{"formula": "Eu1.02Ca1.98InGe2.87Sn1.13 (Pnma, orthorhombic, (Eu,Ca)3In2Ge3 type, 300 K)", "source": "measured", "unit cell": "a = 7.497 Å, b = 4.485 Å, c = 23.819 Å"}
{"formula": "YCrO4 (I41/a, powder)", "source": "measured", "unit cell": "a = 5 Å, c = 11.259 Å"}
{"formula": "Cs2LiGaF6 (P-3m1)", "source": "measured", "unit cell": "a = 6.249 Å, c = 5.086 Å, 17.20 Å³ per atom"}
{"formula": "H12PtC6N6O8 (P21/c, 296 K)", "source": "measured", "unit cell": "9.73 Å³ per atom"}